TiSiRu₂
Bandgap: 0.24 eV

silicon monoarsenide (SiAs)
Bandgap: 1.45 eV

trisilicon tetranitride
Bandgap: 5.05 eV

Ta₃Si
Bandgap: 0 eV

AgGaSiSe₄
Bandgap: 2.63 eV

B₆Si
Bandgap: 0.5 eV